Some typical values of the band gap are 2.7 eV for NaYbS2, 0 eV for YbCdSn, 2.34 eV for KYbSiS4 and 0 eV for YbCu2Si2.